Forbidden gap
- Zr2Ru3Si4: 0 eV
- Zr3Al2: 0 eV
- ZrIrSb: 1.9 eV
- ZrRuAs: 0 eV
- CuZr2: 0 eV
- BaZr0.84Fe0.16O3: 3.0 eV